HfS0.51Se1.49
Band gap: 1.35 eV

HfNiSn
Band gap: 0.49 eV